SmMnO3 (Pnma, roughly, of the Mn moments, for Mn) | experimental | Néel temperature 60 K
Na3Co2SbO6 (C2/m, though samples vary from 4.4 to 8.3 K, by heat capacity, on a pressed powder) | experimental | Néel temperature 6.7 K